Values from experiment

formula & method & unit cell \\
\hline
CsRe6Se8I3 (P21/c) & experiment & 28.14 Å³ per atom \\